{"formula": "Cd2BiVO6 (Cmc21, powder)", "source": "measured", "melting point [K]": 1173}